How wide is the band gap in Cd0.45Mg0.55Se? It's 2.82 eV. What is the band gap of Mg2SiO4? It is 8.7 eV. It takes 0.78 eV to lift an electron across the band gap of Mg2Si. Eg(MgDy2S4) = 2.38 eV.